{"formula": "Cu (Fm-3m, polycrystal): Equilibrium solubility limit of Cr in solid fcc Cu at 1000 degC, against Cr precipitates (rises with temperature)", "source": "experimental", "value [wt% Cr]": 0.4}
{"formula": "Cu (Fm-3m, polycrystal): Equilibrium solubility limit of Cr in solid fcc Cu at 950 degC, against Cr precipitates (rises with temperature)", "source": "experimental", "value [wt% Cr]": 0.25}